Cd₁₂Ge₁₇B₈O₅₈ is known to have a band gap of approximately 4.27 eV.

The band gap is 2.37 eV in PbGa₂GeS₆, against 2.32 eV in Ag₂CdGeS₄.

GeSe is a semiconductor whose band gap is about 1.16 eV.

Zn₂GeO₄ is a wide-gap material. Its band gap is 4.68 eV.

GeHfIr has no band gap: it is a metal.